NaInS2 is known to have a band gap of approximately 2.3 eV. KCu4S2Te is a metal (Eg = 0 eV). The band gap in TlSbS2 amounts to around 1.56 eV. Ag2BaGeS4 is a semiconductor with a band gap of 2.12 eV. The band gap in Hf3SeS5 amounts to approximately 1.73 eV. SnS1.74Se0.26 is characterized by a band gap of 1.92 eV.